Another example is LiNb0.25Ta0.75O3, with a bandgap of about 4.18 eV. The bandgap of tantalum tetratelluride (TaTe₄) is 0 eV, as it is metallic.